Table 6. Band gap of some solids
Material	Eg (eV)
Pb3.0SBr2.6I1.5	2.33
PbSeO4	4.3
Tl4PbTe3	0.19
Pb0.94Sn0.06Se0.94Te0.06	0.16
Ca2PbO4	2.94
KPb2C2O6F	3.9